lithium aluminum nitride
Band-gap energy: 4.4 eV

dibarium nitride
Band-gap energy: 0 eV

Sr3.00N0.92O0.060Sb1.00
Band-gap energy: 1.15 eV

lanthanum hafnium oxynitride
Band-gap energy: 3.35 eV